{"formula": "Fe3.51Ge0.49N0.95 (I4/mcm)", "source": "experimental", "Young's modulus [GPa]": 204}
{"formula": "Ti3AlC2 (P63/mmc, polycrystal)", "source": "experimental", "Young's modulus [GPa]": 260}
{"formula": "NbCo2 (Fd-3m)", "source": "experimental", "Young's modulus [GPa]": 290}
{"formula": "Mo0.760Ti0.226C0.014 (Im-3m, 295 K)", "source": "experimental", "Young's modulus [GPa]": 239.3}
{"formula": "NiO (Fm-3m, 298 K)", "source": "experimental", "Young's modulus [GPa]": 231.9}
{"formula": "Y0.5Er0.5Yb0.5Lu0.5Si2O7 (C2/m)", "source": "experimental", "Young's modulus [GPa]": 185}
{"formula": "LiCoPO4 (Pnma, polycrystal, 98% dense)", "source": "experimental", "Young's modulus [GPa]": 137}
{"formula": "MgTi2O5 (Cmcm, polycrystal)", "source": "experimental", "Young's modulus [GPa]": 241}
{"formula": "CrSi2 (P6222)", "source": "experimental", "Young's modulus [GPa]": 354.6}
{"formula": "Ti0.885Cr0.112O0.0018 (Im-3m, 295 K)", "source": "experimental", "Young's modulus [GPa]": 102}
{"formula": "Er (P63/mmc)", "source": "experimental", "Young's modulus [GPa]": 70}
{"formula": "Ta0.31Ti0.69C (Fm-3m)", "source": "experimental", "Young's modulus [GPa]": 447}
{"formula": "Nb2.8SiNi2O0.44 (Fd-3m)", "source": "experimental", "Young's modulus [GPa]": 253.3}
{"formula": "TiNb4CN4 (Fm-3m)", "source": "experimental", "Young's modulus [GPa]": 460}
{"formula": "Ba0.42Ni4Sb8.2Sn3.8 (Im-3, 98% dense, 295 K)", "source": "experimental", "Young's modulus [GPa]": 108}
{"formula": "Sc2O3 (Ia-3)", "source": "experimental", "Young's modulus [GPa]": 221}
{"formula": "Li4Mg (Im-3m, 298 K)", "source": "experimental", "Young's modulus [GPa]": 17.8}
{"formula": "Cu5.28Zn7.33Ag0.39 (I-43m)", "source": "experimental", "Young's modulus [GPa]": 169}
{"formula": "HfTaC2 (Fm-3m)", "source": "experimental", "Young's modulus [GPa]": 523.8}
{"formula": "Ti4HfC4N (Fm-3m)", "source": "experimental", "Young's modulus [GPa]": 460}
{"formula": "Au (Fm-3m)", "source": "experimental", "Young's modulus [GPa]": 79}
{"formula": "TiC (Fm-3m)", "source": "experimental", "Young's modulus [GPa]": 450}
{"formula": "GdB6 (Pm-3m, polycrystal, 96.7% dense)", "source": "experimental", "Young's modulus [GPa]": 209}
{"formula": "Cu6Sn5 (C2/c)", "source": "experimental", "Young's modulus [GPa]": 94.4}